What is the band gap of LaErS3? It is approximately 1.6 eV. ErIr4B4 is a metal ($E_g$ = 0 eV). The band gap of erbium is 0 eV, as it is metallic. What is the band gap of dysprosium(III) oxide (Dy2O3)? It is approximately 5.0 eV. Dysprosium nickel borocarbide is a metal, with no band gap. The conduction band of Dy2Mo2O7 lies approximately 0.17 eV above its valence band.